Ca₃Pd₄Bi₈ is metallic, so its band gap is 0 eV. The conduction band of PdSe₂ lies around 0.4 eV above its valence band. PdH is a metal, with no band gap. YPd₃ is a metallic conductor, and has no band gap.